Values from experiment

formula	unit cell (measured)
Hg0.94Ba2CuO4.08 (P4/mmm, 150 K)	a = 3.882 Å, c = 9.509 Å
MgSO4 (Pnma, powder, 4.2 K)	b = 6.673 Å
H7C2NCl (P21/c, 100 K)	9.25 Å³ per atom
Zn0.99Cr0.01S (P63mc, nanostructure)	c = 6.254 Å
Ta2CdP6O21 (Pnma)	a = 13.094 Å, b = 15.796 Å, c = 8.365 Å, 14.42 Å³ per atom
Eu5Bi3 (P63/mcm)	a = 9.555 Å, c = 7.326 Å
AgSbPbS3 (P21/c)	23.82 Å³ per atom
BaMo2P2O12 (P21/c)	13.28 Å³ per atom